| Crystal | Band gap (eV) |
|---|---|
| Cu2MnGeS4 | 2.21 |
| Pb0.94Ge0.06Se | 0.28 |
| Hg2GeSe4 | 1.17 |
| germanium(II) iodide (GeI2) | 2.59 |
| silver metagermanate | 1.8 |
| Mg2Ge0.4Si0.6 | 0.75 |
| Ge5Ir3Y2 | 0 |
| CoGeTe | 0.6 |
| Ti2GeC | 0 |
| Bi12GeO20 | 3.25 |